Some typical values of the band-gap energy are 0.42 eV for sodium iridate (Na2IrO3), 0 eV for NaAlSi, 1.8 eV for NaRhO2, 2.48 eV for NaInS0.5Se1.5, 0.65 eV for NaSnAs, 1.4 eV for NaZrCuS3, 3.27 eV for Na2In2SiS6, 0 eV for Na8Si46, 2.07 eV for Na3CuSnSe4 and 2.2 eV for Cu3NaSn2O6.